Measured properties

As measured, NaPH6O6 (P212121) is found to have a unit cell of a = 6.606 Å, b = 7.275 Å, c = 11.384 Å, 9.77 Å³ per atom.
As measured, KCaCO3F (P-6m2, 295 K) is found to have a unit cell of a = 5.101 Å, c = 4.455 Å, 14.34 Å³ per atom.
PbTe (Fm-3m, powder, rock salt, 1.2 K) was studied experimentally, and its unit cell equals a = 6.429 Å.
As measured, CsPH3O3F (P21/c) is found to have a unit cell of 13.86 Å³ per atom.
Hf5AlSn2 (I4/mcm) was studied experimentally, and its unit cell equals a = 11.014 Å, c = 5.542 Å.
As measured, KFeF4 (Pmn21) is found to have a unit cell of a = 7.608 Å, b = 12.272 Å, c = 7.767 Å, 15.11 Å³ per atom.
Li2Ca2Mg2Si2N6 (C2/m, 293 K) was studied experimentally, and its unit cell equals a = 5.547 Å, b = 9.844 Å, c = 5.998 Å.
As measured, C9H6AuClN3PS3 (P-1, 100 K) is found to have a unit cell of 14.09 Å³ per atom.
As measured, EuB6 (Pm-3m) is found to have a unit cell of a = 4.19 Å, 10.51 Å³ per atom.
As measured, PdCoO2 (R-3m, 3R delafossite, 300 K) is found to have a unit cell of a = 2.83 Å, c = 17.73 Å.
LuSc3Al12 (Pm-3m) was studied experimentally, and its unit cell equals a = 4.115 Å.
As measured, Co1.1Mn1.9Ga (F-43m) is found to have a unit cell of a = 5.853 Å.
As measured, Ta3P (P42/nbc) is found to have a unit cell of a = 10.154 Å, c = 5.015 Å, 16.16 Å³ per atom.
As measured, AlBMo (Cmcm, 293 K) is found to have a unit cell of a = 3.199 Å, b = 13.922 Å, c = 3.094 Å.
As measured, SrIrO3 (Pnma, orthorhombic perovskite, Pbnm setting) is found to have a unit cell of a = 5.56 Å, b = 5.58 Å, c = 7.89 Å.
BaLiP (P63/mmc) was studied experimentally, and its unit cell equals a = 4.5 Å, c = 8.605 Å.
Ca4As7Ir8 (P21/m) was studied experimentally, and its unit cell equals 18.55 Å³ per atom.
NdPt (Cmcm, polycrystal) was studied experimentally, and its unit cell equals a = 3.846 Å.
Al2PdCl8 (P21/c) was studied experimentally, and its unit cell equals 28.45 Å³ per atom.
As measured, TaFeSi (Pnma, powder) is found to have a unit cell of a = 6.167 Å.
As measured, P2S2O3 (I-4c2) is found to have a unit cell of a = 9.099 Å, c = 13.66 Å, 20.20 Å³ per atom.
As measured, H6C2NClO (P21/m, 298 K) is found to have a unit cell of 10.42 Å³ per atom.
As measured, C4O4N2S4Cl3 (P21/c, 293 K) is found to have a unit cell of 16.66 Å³ per atom.
CeNiSn (Pna21) was studied experimentally, and its unit cell equals a = 7.542 Å, b = 7.617 Å, c = 4.601 Å, 22.03 Å³ per atom.
As measured, VH14C5Se2N2O7 (P21, 100 K) is found to have a unit cell of 9.72 Å³ per atom.
As measured, KZnBP2O8 (C2/c) is found to have a unit cell of 13.04 Å³ per atom.
NaBi2Sb3O11 (Pn-3, 293 K) was studied experimentally, and its unit cell equals a = 9.492 Å, 12.58 Å³ per atom.
As measured, Ag0.8Sn0.2 (P63/mmc) is found to have a unit cell of a = 2.966 Å.
As measured, Ta2NiSe5 (C2/c, monoclinic) is found to have a unit cell of a = 3.496 Å, b = 12.829 Å, c = 15.641 Å.
As measured, CuHgSBr (Pmma) is found to have a unit cell of a = 10.009 Å, b = 4.138 Å, c = 9.184 Å, 23.77 Å³ per atom.
As measured, RbCuC2 (P42/mmc, powder) is found to have a unit cell of c = 8.326 Å.
As measured, AgC4O3N3H6S (P-1, 296 K) is found to have a unit cell of 11.33 Å³ per atom.